Ca4Bi6O13's band gap is around 2.82 eV.

Bi2MoO6 is a semiconductor with a band gap of around 2.7 eV.

With a band gap of 2.64 eV, EuV2BiO8 is a semiconductor.

Another example is GeSbBiTe4, with a band gap of about 0.2 eV.

The band gap of Bi3SbO7 is 2.71 eV.

With a band gap of 2.35 eV, BiFeWO6 is a semiconductor.